| Material | Energy gap (eV) |
|---|---|
| Cd₂Ta₂O₇ | 3.35 |
| TaSSe | 0 |
| TaTe₄ | 0 |
| K₃Ta₂S₁₁ | 2.21 |
| TaS₃ | 0.14 |
| SrTa₂O₆ (orthorhombic) | 4.4 |
| YTaO₄ | 5.1 |
| CoTa₃S₆ | 0 |
| Sr₂TaInO₆ | 3.84 |
| CsTaGeS₅ | 1.99 |